Some typical values of the bandgap are 2.6 eV for Rb₂AgPS₄, 1.7 eV for SrZn₂P₂, 3.3 eV for Zn₃(PS₄)₂ and 0.65 eV for PdP₂.